With an energy gap of 3.0 eV, AgNb0.35Ta0.65O3 is a semiconductor.

Ta2Ge is metallic, so its energy gap is 0 eV.

For Ta3Au, the energy gap is zero.

The conduction band of LiNb0.55Ta0.45O3 lies about 3.97 eV above its valence band.

For Ta2C, the energy gap is zero.

TaSe3 is a metallic conductor, and has no energy gap.